Some typical values of the band gap are 0.18 eV for Al2(FeSi)3, 0 eV for CeRu3Si2, 9.4 eV for Al2SiO5, 2.3 eV for osmium sesquisilicide, 0 eV for zirconium disilicide and 3.28 eV for Ag2ZnSiS4.